Reported measurements

Cs2V4Zn4O15 (C2/c, 273 K) | experimental | unit cell 17.19 Å³ per atom
LiMnO2 (Pmmn) | experimental | unit cell a = 2.806 Å, b = 4.55 Å, c = 5.747 Å, 9.17 Å³ per atom
Sr2ZnGe2S6O (P-421m, 296 K) | experimental | unit cell a = 9.432 Å
FeAs (Pnma, powder, 4 K) | experimental | unit cell a = 5.456 Å, b = 3.328 Å, c = 6.031 Å
Ni4Sb8.2Sn3.8 (Im-3) | experimental | unit cell a = 9.107 Å
K2VCuSe4 (Fddd, 293 K) | experimental | unit cell a = 5.631 Å, b = 13.264 Å, c = 23.468 Å
CsB7H2O12 (C2/c, 296 K) | experimental | unit cell 11.70 Å³ per atom
Nb2P0.5As0.5C (P63/mmc, 293 K) | experimental | unit cell a = 3.307 Å, c = 11.776 Å
CaPH5O6 (Cc, 300 K) | experimental | unit cell 9.47 Å³ per atom
KCa12Si4S2O26F (R-3m) | experimental | unit cell a = 7.197 Å, c = 41.224 Å, 13.40 Å³ per atom
Er3.72CoMg1.28 (F-43m) | experimental | unit cell a = 13.433 Å
RbIO3 (R3m) | experimental | unit cell a = 6.413 Å